Ti0.9688V0.0312O2 is a wide-gap material whose energy gap is approximately 3.22 eV. Titanium trisulphide (TiS₃) is characterized by an energy gap of 1.07 eV. La₄Ti₃O₁₂ is characterized by an energy gap of around 3.9 eV. For barium titanium trisulfide, the energy gap is about 0.3 eV. TiO₂ (rutile) is known to have an energy gap of 3.0 eV. For CeTiGe, the energy gap is zero.